ZnGeAs2 has a 1.15 eV energy gap. How wide is the energy gap in Cd2GeO4? It's around 3.15 eV. Consider Ca3GeO, which has an energy gap of 0.8 eV. Eg(Cu0.735Ga0.71Ge0.285S2) = 2.11 eV. The energy gap of Ge2Sb2Te5 is around 0.5 eV. What is the energy gap of ZrGeTe? It has none, as it is a metal.